LaTaO2N exhibits an energy gap of 1.9 eV.

La6Ni6P17 is a metal ($E_g$ = 0 eV).